What is the gap of scandium(III) selenide? It is around 2.13 eV. Another example is Gd1.05Sc0.95Se3, with a gap of 1.2 eV.